| Material | $E_g$ (eV) |
|---|---|
| Hf₃N₄ | 1.8 |
| BaHf0.057Zr0.943S3 | 1.87 |
| PbHfO₃ | 3.4 |
| Cs₂HfCl₆ | 5.6 |
| KHfCuS₃ | 1.7 |
| HfZr₂ | 0 |
| Cs₂HgGe₃S₈ | 3.27 |
| HgGaInS₄ | 2.41 |
| Hg₄BiSe₂Cl₅ | 2.53 |
| Hg₃Se₂Cl₂ | 3.2 |